Experimental results

## BaO2 (I4/mmm, powder, 300 K): Volume per formula unit of the Cmmm phase of BaO2 at 33.6 GPa, the onset of its formation from I4/mmm, from a Vinet fit to measured room-temperature volumes
Experimental results
value: 36 A^3 per formula unit

## YVO4 (I41/amd, powder): Volume per formula unit with Sc on 5% of the Y sites, in YVO4 that also has 2% Bi (down from 79.9 A^3 without Sc)
Experimental results
value: 79.4 A^3 per formula unit

## YVO4 (I41/amd, powder): Volume per formula unit with Sc on 70% of the Y sites, in YVO4 that also has 2% Bi (down from 79.9 A^3 without Sc)
Experimental results
value: 73.5 A^3 per formula unit